| Crystal | $E_g$ (eV) |
|---|---|
| Li0.5Zn0.5Ge1.5Ga0.5N3 | 3.27 |
| Li2GeTeO6 | 4.65 |